The accepted value for the forbidden gap of CsCe2CuSe4 is 1.55 eV. CePtSi2 is a metallic conductor, and has no forbidden gap.